Laboratory data

- MnCr2O4 (Fd-3m, powder, cubic spinel, 300 K): unit cell (lab-measured) a = 8.437 Å
- C9H6BrF2N (P-1, 100 K): unit cell (lab-measured) 11.83 Å³ per atom